| Crystal | Eg (eV) |
|---|---|
| Ba2Mg(BO2)6 | 6.97 |
| BeTe | 2.8 |